$E_g$(CuIn5Te8) = 0.94 eV. Consider Cu6Ge6O18, which has a band gap of 3.47 eV.